The bandgap of Zn0.05Cd0.95S is 2.48 eV. Consider CdIn2Se2S2, which has a bandgap of 1.95 eV. What is the bandgap of Pb2As2S5? It is approximately 1.64 eV. Consider BiSI, which has a bandgap of 1.63 eV. The bandgap of CuAlS2 is 3.5 eV. The bandgap in SnS1.6Se0.4 amounts to 1.9 eV. MgYb2S4 has a bandgap of 2.5 eV. Ag2PbGeS4 exhibits a bandgap of 1.68 eV. CoNi2S4 is a metal ($E_g$ = 0 eV). For TlS, the bandgap is 0.9 eV.